FeSi4P4 ($E_g$ = 1.18 eV) is a semiconductor.

The band gap of Ag7PbP3S12 is about 2.09 eV.

For CrPS4 (C2), the band gap is about 2.0 eV.

How wide is the band gap in Cs4GeP4S12? It's approximately 3.1 eV.

The conduction band of KP15 lies 1.8 eV above its valence band.

Cs2InP2S7's band gap is about 3.24 eV.

The conduction band of InAs0.76P0.24 lies approximately 0.61 eV above its valence band.

Cs4GeP4Se12 exhibits a band gap of 2.0 eV.

With a band gap of 0.32 eV, FeP4 is a narrow-gap material.

As0.7P0.3 is a narrow-gap material with a band gap of approximately 0.28 eV.